The band gap of Cd3Se3O10 is 4.39 eV. NaRhO2's band gap is 1.8 eV. With a band gap of about 2.81 eV, Ti0.95Zr0.05O2 is a semiconductor. What is the band gap of Pb4(BO3)2SO4? It is around 3.65 eV. Tl2Mn2O7 is characterized by a band gap of 1.6 eV. With a band gap of 2.6 eV, CsAu(IO3)4 is a semiconductor. Rb2Ba(MoO4)2 (E_g = 4.4 eV) is a wide-gap material. Rh2O3 (I) exhibits a band gap of 1.4 eV. The conduction band of PbCrO4 lies 2.3 eV above its valence band. For ErCrO3, E_g = 3.28 eV.